[measured] CeIn7Pt2 (I4/mmm, in the basal plane, at 300 K, by infrared reflectivity, on a single crystal): plasma energy = 4.9 eV
[measured] NbN1.06 (Fm-3m, film, 295 K): plasma energy = 9.2 eV
[measured] FeSn (P6/mmm, in the basal plane): plasma energy = 1.6 eV
[measured] IrTe2 (P-3m1, roughly, in the basal plane, at 300 K, by optical reflectance, on a single crystal): plasma energy = 4.8 eV